Measured properties

## SnO2 (P42/mnm, nanostructure, tetragonal, UV-Vis absorption)
Measured results
optical gap: 3.7 eV

## InSe (R3m, few layer, 5 layers, gamma, layered, photoluminescence, 300 K)
Measured results
optical gap: 1.5 eV

## SnO2 (P42/mnm, film, rutile (cassiterite), UV-visible absorption)
Measured results
optical gap: 3.6 eV

## WO2.58F0.42 (Pm-3m, diffuse reflectance)
Measured results
optical gap: 3.4 eV

## Sr3SiO (Pnma, from a Tauc plot for a direct gap, at room temperature, by diffuse reflectance, on a pressed powder)
Measured results
optical gap: 0.8 eV

## SnO2 (P42/mnm, film, rutile, UV-VIS transmission)
Measured results
optical gap: 3.6 eV

## Zn0.952Zr0.048O (P63mc, film, band-to-band photoluminescence)
Measured results
optical gap: 3.5 eV

## Cs2NaInCl6 (Fm-3m, powder, UV-vis absorption)
Measured results
optical gap: 4.9 eV

## LaScO3 (Pnma, from extrapolating the direct absorption edge, at an unstated temperature, by spectroscopic ellipsometry, on a film)
Measured results
optical gap: 5.7 eV

## VOCl (Pmmn, roughly, at an unstated temperature, by optical absorption, on thin flakes)
Measured results
optical gap: 2.1 eV

## ScVO4 (I41/amd, lowest band of the luminescence excitation spectrum (vanadate charge transfer), 77 K)
Measured results
optical gap: 3.5 eV

## Cs2HfCl6 (Fm-3m, powder, photoluminescence excitation maximum of the intrinsic 375 nm emission)
Measured results
optical gap: 5.6 eV

## Ti0.955Ta0.045O2 (I41/amd, film, spectroscopic ellipsometry)
Measured results
optical gap: 3.5 eV

## Cs2TiBr6 (Fm-3m, powder, diffuse reflectance)
Measured results
optical gap: 1.9 eV

## HfO2 (P21/c, film, 5 nm, VUV ellipsometry)
Measured results
optical gap: 5.8 eV

## TmCrO3 (Pnma, from a Tauc plot for a direct gap, at an unstated temperature, by diffuse reflectance, on a powder)
Measured results
optical gap: 3.3 eV